The accepted value for the bandgap of K₂CdSnS₄ is about 2.2 eV.

Sr₂CdTeO₆ possesses a bandgap of around 3.8 eV.

The conduction band of CdP₄ lies 1.0 eV above its valence band.

Consider CdI₂, which has a bandgap of 3.5 eV.